| Compound | Band gap (eV) |
|---|---|
| sodium tetrathiophosphate | 4.05 |
| sodium fluoride (NaF) | 11.5 |
| Na2CaV4O12 | 2.92 |
| NaEr(MoO4)2 | 3.69 |